Laboratory data

Q: What linear thermal expansion coefficient has been measured for Fe3O4 (Fd-3m, 295 K)?
A: 6.87 10⁻⁶/K.

Task: give the experimental result for CaCO3 (R-3c, along c, 293 to 373 K).
Answer: linear thermal expansion coefficient 23.58 10⁻⁶/K

Task: give the experimental result for FeSn (P6/mmm, powder, along c, 280 K).
Answer: linear thermal expansion coefficient 3.1 10⁻⁶/K

Task: give the experimental result for NaBF4 (Cmcm, powder, along a, 293 to 513 K).
Answer: linear thermal expansion coefficient 56.4 10⁻⁶/K

Q: What linear thermal expansion coefficient has been measured for NbC (Fm-3m, as a mean over that range, from 296 to 1,273 K, by optical dilatometry, on a dense, pure sample)?
A: 7.21 10⁻⁶/K.

Q: What linear thermal expansion coefficient has been measured for NbB1.99 (P6/mmm, in the basal plane, 300 K)?
A: 6.6 10⁻⁶/K.

Task: give the experimental result for Sm (R-3m, in the basal plane, 295 K).
Answer: linear thermal expansion coefficient 9.6 10⁻⁶/K

Q: What linear thermal expansion coefficient has been measured for YB2 (P6/mmm, along c, 300 to 900 K)?
A: 8.5 10⁻⁶/K.